Values from experiment

composition, source, unit cell
"GdH2ClO2 (P21/m, 141 K)", experimental, 12.00 Å³ per atom
"Y3Ni2In4 (P-6, powder)", experimental, "a = 7.699 Å, c = 3.766 Å"